Measurements on Li2CaSiO4 (I-42m, from absorption less the Stokes shift) yield a Eu2+ emission energy of 2.59 eV. By experiment, one obtains for KBr (Fm-3m, as the absorption less the Stokes shift) a Eu2+ emission energy of 2.92 eV. Measurements on BaBPO5 (P3121, from the absorption and Stokes shift) yield a Eu2+ emission energy of 3.26 eV. By experiment, one obtains for YPO4 (I41/amd, as the absorption less the Stokes shift, from compiled spectroscopic data) a Eu2+ emission energy of 2.9 eV.